Table 3. Forbidden gap of some solids
Material	Eg (eV)
Na2Ga2SiS6	3.93
NaYbO2	4.5
Na3VS4	2.1
NbMo6S8	0
NbAs	0
NbBe2	0
Hg2Nb2O7	1.8
LiNb3O8	3.71
Nb0.6Ru0.4	0
Lu3NbO7	3.8